Energy gap
- Hg3NbF6: 0 eV
- MnNb3S6: 0 eV
- Rb7NbAs4: 1.8 eV
- BYNO (Ba2YNbO6): 3.8 eV